The bandgap is 0.36 eV for Bi1.1Sb0.9Te2S, 1.5 eV for Ca6As1.01Sb0.99N2, 0 eV for Nb₃Sb, 0.6 eV for CeSbSe₂O, 2.52 eV for Cs3Bi1.6Sb0.4Br9 and 0.18 eV for Bi0.6Sb1.4Te3.